It takes 8.12 eV to lift an electron across the band gap of NH4Be2BO3F2.

The conduction band of SrTaO2N lies around 2.1 eV above its valence band.

For GaMo3, the band gap is zero.

The accepted value for the band gap of NaBiMo1.5W0.5O8 is 3.13 eV.

MoRe has a band gap of 0 eV. It is a metal.

What is the band gap of Mo5Ge3? It has none, as it is a metal.

MoIr is a metal, with no band gap.

Pb2MoO5 possesses a band gap of 4.25 eV.

Another example is CsMoO3(IO3), with a band gap of around 3.1 eV.

MoAs2 has a band gap of 0 eV. It is a metal.